{"formula": "NaErS2O8 (P21/m)", "source": "measured", "unit cell": "12.70 Å³ per atom"}